Measured properties

FeH4(ClO)2 (C2/m) by measurement -> unit cell b = 8.548 Å, c = 3.637 Å
BaLaMnSbO6 (C2/m, 300 K) by measurement -> unit cell b = 5.764 Å
SrMnO3 (P63/mmc, ceramic, 4H hexagonal perovskite, 300 K) by measurement -> unit cell a = 5.447 Å, c = 9.083 Å
Ba2Co(BO3)2 (C2/m, 296 K) by measurement -> unit cell a = 11.978 Å, b = 5.326 Å, c = 10.322 Å
Ge0.2Sn0.8Sb2Te4 (R-3m) by measurement -> unit cell a = 4.291 Å, c = 41.51 Å
P2Pb3O8 (C2/c, 298 K) by measurement -> unit cell 13.91 Å³ per atom
La4FeSb2Se10 (Pbcm, 293 K) by measurement -> unit cell a = 15.596 Å, b = 7.869 Å, c = 13.96 Å, 25.19 Å³ per atom
Y0.784Lu0.196Bi0.02VO4 (I41/amd) by measurement -> unit cell a = 7.11 Å, c = 6.286 Å
TiCdO3 (Pnma, powder, 300 K) by measurement -> unit cell a = 5.422 Å, b = 7.619 Å, c = 5.307 Å
TlC6O7N3H2 (P21/c) by measurement -> unit cell 12.70 Å³ per atom
MnSe (Fm-3m) by measurement -> unit cell a = 5.462 Å
Cr0.75Mo0.25Si2 (P6222, 78% dense) by measurement -> unit cell a = 4.48 Å, c = 6.404 Å